The band gap is 4.09 eV for LiNb0.3Ta0.7O3 and 0 eV for NbPS.